Table 9. Band-gap energy of some solids
Material	Eg (eV)
RuAsS	1.2
gallium(III) arsenide	1.42
As4U3	0
K3Sm(AsS4)2	2.2
InAs0.81P0.19	0.56
GaP0.8As0.2	2.2